Er (P63/mmc, film, 200 nm): Magnetic wavevector along c of the lowest-temperature conical phase in a 200 nm (0001)-textured Er film on Nb/sapphire: 4/17, lower than the 5/21 of bulk Er, a shift the authors attribute to strain in the film | measured | value 0.235 reciprocal lattice units (c*)